| Material | Eg (eV) |
|---|---|
| CeErS₃ | 1.3 |
| CeNbO₄ | 3.25 |
| CeS | 0 |
| CePt | 0 |
| Ce₂Ni₃Si₅ | 0 |
| Ce₃I(SiS₄)₂ | 2.92 |
| CeCo₃B₂ | 0 |
| Cs₃Bi₂Cl₉ | 3.28 |
| RhTeCl | 0.7 |
| Cs₃Sb₂Cl₉ | 3.0 |